For Cd0.9716Zn0.0284Te, Eg = 1.53 eV.

NdCuTeO is known to have a band gap of about 2.26 eV.

What is the band gap of CrTe? It has none, as it is a metal.

Ba2CdTeO6 is a wide-gap material. Its band gap is 3.3 eV.

What is the band gap of HfS1.81Te0.19? It is 0.88 eV.

Eg(Sr2NiTeO6) = 3.71 eV.

AgIn5Te8 (alloy) is known to have a band gap of 0.99 eV.

Another example is Sm2Te3, with a band gap of around 0.7 eV.

The band gap of Cs2Te (3.3 eV) is narrower than that of Sr2CdTeO6 (3.8 eV).